Nb₄NiSi is a metallic conductor, and has no bandgap. NbAs₂ is a metallic conductor, and has no bandgap. La₃NbO₇'s bandgap is 3.9 eV. YNbO₄'s bandgap is approximately 4.4 eV. CsBa₂Nb₃O₁₀ (Eg = 3.25 eV) is a wide-gap material. NbP is metallic, so its bandgap is 0 eV. Nb₃P has a bandgap of 0 eV. It is a metal. NbSe₂ is metallic, so its bandgap is 0 eV. FeNbO₄ is a semiconductor whose bandgap is 2.05 eV. NbI₅ has a 1.0 eV bandgap.